Values from experiment

| compound | value [meV/kbar], measured |
|---|---|
| Al (Fm-3m, 300 K): Initial pressure slope of the 1.5 eV interband absorption peak of metallic fcc Al, the splitting between parallel bands and not a fundamental gap, at 300 K (positive: moves to higher energy under pressure; ±0.3) | 4.35 |